Table 9. Band gap of some solids
Material	E_g (eV)
NdHfO2N	3.4
Pd2HfIn	0